Experimental results

compound, source, order-disorder temperature [K]
"LiFeO2 (I41/amd, with Li and Fe exchanging sites, by differential thermal analysis, on a polycrystal)", experimental, 960
"CrAgSe2 (R3m, where silver disorders over the tetrahedral holes)", experimental, 475
NiPt (P4/mmm), experimental, 918
VPd2 (Immm), experimental, 1178
"Cu2ZnSnS4 (I-4, roughly, for the disordering of Cu and Zn, from the Seebeck coefficient, on a polycrystal)", experimental, 530